BaGa4Se7 and MgGa2Se4 (I-4) have band gaps of 2.64 and 2.96 eV, respectively.

Take the band gap of CuGa3S5 to be approximately 2.4 eV.

The band gap of UPd2Ga is 0 eV, as it is metallic.

CaGaSi is a metallic conductor, and has no band gap.

UNi2Ga is metallic, so its band gap is 0 eV.

Take the band gap of ZnGa2Se4 to be approximately 2.2 eV.

With a band gap of 2.22 eV, BaGa2GeSe6 is a semiconductor.

ZnGaTe2 has a 1.2 eV band gap.

Fe1.4Ga0.6O3 (Eg = 2.46 eV) is a semiconductor.